What is the forbidden gap of K3Rb3Zn4Sn3Se13? It is 2.6 eV.

How wide is the forbidden gap in SrCdSnS4? It's around 2.05 eV.

Ge0.914Sn0.086 has a 0.59 eV forbidden gap.

The forbidden gap of CsCdSmSe3 (2.47 eV) is narrower than that of samarium(III) oxide (Sm2O3) (5.0 eV).

Consider SmHfO2N, which has a forbidden gap of 2.85 eV.